Take the band gap of Hg4BiS2Cl5 to be 2.52 eV. Bi2Ti2O7 is a semiconductor with a band gap of 3.0 eV. BiI has a band gap of 0.14 eV. Bi(BO2)3 is characterized by a band gap of about 4.55 eV.